LuPd₂Si₂ has a forbidden gap of 0 eV. It is a metal.

Consider PdSe₂, which has a forbidden gap of 0.4 eV.